Experimental results

- CuCoO2 (R-3m, 3-layer polytype, powder): unit cell (measured) a = 2.849 Å, c = 16.92 Å
- Li0.75Ag0.25GaSe2 (I-42d): unit cell (measured) a = 5.894 Å, c = 10.757 Å
- ZnH12C5N4Cl2O (P-1, 100 K): unit cell (measured) 11.14 Å³ per atom
- Li (R-3m, 9-layer polytype, polycrystal, 20 K): unit cell (measured) a = 3.101 Å, c = 22.765 Å
- FeNiGe (P63/mmc, powder): unit cell (measured) a = 4.02 Å, c = 5.08 Å
- C12H14CoF2N2O8 (C2/m, 293 K): unit cell (measured) 9.67 Å³ per atom
- Na3CuPHClO5 (Pnma): unit cell (measured) a = 11.096 Å, b = 6.57 Å, c = 8.362 Å, 12.70 Å³ per atom
- Cr4As3 (Cm): unit cell (measured) 15.15 Å³ per atom
- AsS3N2F15 (P21/c, 100 K): unit cell (measured) 14.94 Å³ per atom
- Li3P (P63/mmc, powder, 293 K): unit cell (measured) c = 7.584 Å
- LaInO3 (Pnma, powder): unit cell (measured) a = 5.932 Å, b = 8.214 Å, c = 5.718 Å
- C20H23F6FeN2O3S2 (P-1, 293 K): unit cell (measured) 10.46 Å³ per atom
- SrWO4 (I41/a, powder): unit cell (measured) a = 5.417 Å, c = 11.951 Å
- MnRh2O4 (Fd-3m, powder): unit cell (measured) a = 8.613 Å
- CeAl2Pt3 (P6/mmm): unit cell (measured) a = 5.581 Å, c = 3.949 Å, 17.75 Å³ per atom
- PdSe2 (Pbca): unit cell (measured) a = 5.72 Å, b = 5.8 Å, c = 7.67 Å, 21.20 Å³ per atom
- Ta0.7Nb0.3C (Fm-3m): unit cell (measured) a = 4.452 Å
- Ag2PbO2 (C2/c): unit cell (measured) 17.30 Å³ per atom
- SrCa2(FeAs)6 (I4/mmm, 250 K): unit cell (measured) a = 3.907 Å, c = 11.988 Å
- Rb2Ga2B2O7 (P21/c, 297 K): unit cell (measured) 15.22 Å³ per atom
- Bi2H42C12N4Cl10O3 (C2, 298 K): unit cell (measured) 11.95 Å³ per atom
- C2H10BN (P21/c, 150 K): unit cell (measured) a = 7.045 Å, b = 5.837 Å, c = 12.233 Å
- YMnO3 (P63cm, powder, hexagonal ferroelectric, 293 K): unit cell (measured) a = 6.142 Å, c = 11.401 Å
- V2FeAg3O8 (C2/c, 293 K): unit cell (measured) 12.84 Å³ per atom
- LaInO3 (Pnma, powder): unit cell (measured) a = 5.933 Å, b = 8.22 Å, c = 5.712 Å
- C8H2Cd3O10 (C2/m, 291 K): unit cell (measured) 11.71 Å³ per atom
- YMo3B7 (Pnma, powder): unit cell (measured) a = 11.014 Å, b = 3.102 Å, c = 12.86 Å
- LuMnO3 (Pnma, powder, 8 K): unit cell (measured) a = 5.785 Å, b = 7.282 Å, c = 5.19 Å
- Na2SrVP2O9 (Pnma): unit cell (measured) a = 10.648 Å, b = 6.622 Å, c = 10.254 Å, 12.05 Å³ per atom
- GdFe10Cr2 (I4/mmm): unit cell (measured) a = 8.48 Å, c = 4.755 Å
- MgH9C4N3O6 (Pnna, 298 K): unit cell (measured) a = 8.391 Å, b = 11.831 Å, c = 8.842 Å, 9.54 Å³ per atom
- V3Pt (Pm-3n): unit cell (measured) a = 4.814 Å, 13.95 Å³ per atom